Table 1. Forbidden gap of some solids
Material	$E_g$ (eV)
MoBe12	0
Cd0.95Be0.05Te	1.64
PuBe13	0
Nb3Be	0